NdCuO₂ ($E_g$ = 3.14 eV) is a wide-gap material. What is the bandgap of niobium-three-tin (Nb₃Sn)? It has none, as it is a metal. Os₂Nb is a metal, with no bandgap. Nb₃Ir is a metallic conductor, and has no bandgap. CsNdNb₂O₇ has a bandgap of about 3.64 eV. Samarium orthoniobate (SmNbO₄) is a wide-gap material whose bandgap is 4.95 eV. PtNb is a metallic conductor, and has no bandgap. OsNb has no bandgap: it is a metal. What is the bandgap of niobium diboride (NbB₂)? It has none, as it is a metal. GeNb₂ has no bandgap: it is a metal.